| Compound | $E_g$ (eV) |
|---|---|
| yttrium scandium aluminum garnet | 6.0 |
| MgAl | 0 |
| Co₂CrAl | 0 |
| manganese aluminum germanide | 0 |
| AlNiU | 0 |
| Ga0.25Al0.75As | 2.0 |